The band gap is 2.6 eV in Ni₃TeO₆, against 1.68 eV in Mg₂NiH₄. With a band gap of about 2.02 eV, Ni0.5Zn0.5Fe2O4 is a semiconductor. The band gap of Ni₄Mo is 0 eV, as it is metallic. LaNi₅ is a metal, with no band gap. With a band gap of 4.0 eV, La₂NiO₄ is a wide-gap material.